Some typical values of the band gap are 1.8 eV for Tl₃SbS₃, 2.38 eV for Ba₂SnS₅, 1.8 eV for Tl₃VS₄, 1.48 eV for Ir₆In₃₂S₂₁, 1.29 eV for RuS1.92, 1.3 eV for CeYbS₃, 2.65 eV for Nd₂S₃, 3.54 eV for SrEr₂S₄, 2.62 eV for Zn₂In₂S₅ and 2.2 eV for AgCdAsS₃.